Consider Sr2Ni0.4Zn0.6TeO6, which has a band gap of approximately 3.86 eV. Consider PbFe2Te4, which has a band gap of about 0.55 eV.